Table 2. Band-gap energy of some solids
Material	$E_g$ (eV)
LiZnN	1.98
Li₃GaN₂	4.15
CaLiAu	0
Li0.8Zn0.2Ge1.8Ga0.2N3	3.54
LiBr	7.6
Li₂CO₃	7.5
LiGaO₂	5.6
Li₂TiTeO₆	3.67
Li₂WO₄	4.1
Li₂BaGeSe₄	2.4